The band gap of CsBiGeS₄ is around 2.28 eV.

Na₂ZnSn₂S₆ is characterized by a band gap of about 2.71 eV.

KSrPS₄ is characterized by a band gap of 3.92 eV.

K₂Sn₂S₅ exhibits a band gap of 2.36 eV.